- RbGdW2O8 (C2/c, 293 K): unit cell (measured) 13.5 Å³ per atom
- BaFe2S2.26Se0.59 (Cmcm, 6 K): unit cell (measured) a = 8.82 Å, b = 11.27 Å, c = 5.29 Å
- Cr2CdSe4 (Fd-3m): unit cell (measured) a = 10.74 Å, 22.1 Å³ per atom
- BaMgC2O6 (R32): unit cell (measured) a = 5.02 Å, c = 16.77 Å, 12.2 Å³ per atom
- Cu2ZnSiSe4 (Pmn21, powder, 295 K): unit cell (measured) a = 7.83 Å, b = 6.74 Å, c = 6.45 Å
- Nb2SnC (P63/mmc, powder, 293 K): unit cell (measured) a = 3.25 Å, c = 13.77 Å
- DyNi4Ga (P6/mmm): unit cell (measured) a = 4.93 Å, c = 4.04 Å
- NaIrO3 (Cmcm, powder, post-perovskite (CaIrO3 type), Cmcm setting): unit cell (measured) a = 3.04 Å, b = 10.36 Å, c = 7.18 Å
- BaCr2As2 (I4/mmm, tetragonal ThCr2Si2 type): unit cell (measured) a = 3.96 Å, c = 13.6 Å
- VPbO3 (P4mm, 90 K): unit cell (measured) a = 3.8 Å, c = 4.65 Å, 13.5 Å³ per atom
- ScInPdAu (Fm-3m): unit cell (measured) a = 6.6 Å
- Rb3B2P3H2O13 (P21/c, 293 K): unit cell (measured) 13.7 Å³ per atom
- KNaV2O6 (C2/c, 296 K): unit cell (measured) 15.1 Å³ per atom
- TmBi2ClO4 (P4/mmm): unit cell (measured) a = 3.83 Å, c = 8.87 Å, 16.3 Å³ per atom
- NiH8C4(NO2)2 (C2/m, 293 K): unit cell (measured) a = 7.57 Å, b = 8.35 Å, c = 5.4 Å
- CeSi2Ir3 (Imma): unit cell (measured) a = 7.18 Å, b = 9.74 Å, c = 5.6 Å, 16.3 Å³ per atom